| composition | value [Ni atoms per formula unit], experimental |
|---|---|
| SrSi2 (P4132, polycrystal): Approximate Ni content x in SrNixSi2-x (Ni replacing Si; x = 0.1 is 1 Si atom in 20) above which the cubic SrSi2-type structure gives way to the hexagonal AlB2-type structure | 0.1 |